The band-gap energy is 2.49 eV for C₇H₈N₂O₂, 5.1 eV for C₄H₁₀N₂O₄, 0 eV for Cr₂₃C₆ and 4.32 eV for K₂Pb₃C₃O₉F₂.